Gap
- CsSbS6: 2.25 eV
- arsenic(III) sulfide (As2S3): 2.5 eV
- Cu2CdSiS4: 2.45 eV
- Nd4InSbS9: 2.12 eV
- Cu2HgSnS4: 0.9 eV
- ZnS0.5Te0.5: 2.36 eV
- Li2CoSnS4: 2.42 eV
- neodymium(III) sulfide (Nd2S3): 2.65 eV
- zinc(II) sulfide: 3.67 eV
- Ti2S: 0 eV